The bandgap of Sr₃SiO (0.84 eV) is narrower than that of BaTi₂O₅ (3.4 eV).

For ZnCaOS, Eg = 3.7 eV.

The accepted value for the bandgap of ZrO₂ is about 5.8 eV.

SrGeO₃ (Pm-3m) possesses a bandgap of 2.7 eV.

The bandgap in NaTaO₃ amounts to 4.0 eV.